With a band gap of 4.2 eV, BaZr0.5Sn0.5O3 is a wide-gap material.

For PbCrO4, E_g = 2.3 eV.